Table 1. Bandgap of some solids
Material	E_g (eV)
BaPd(IO3)4	1.97
LaI3	3.3